| Compound | E_g (eV) |
|---|---|
| Y₂InSbO₇ | 2.62 |
| Y₄GaSbS₉ | 2.06 |
| Sr₃SbN | 1.15 |
| Sc₂Se₃ | 2.13 |
| ScNiSb | 0.38 |
| Sc₆NiTe₂ | 0 |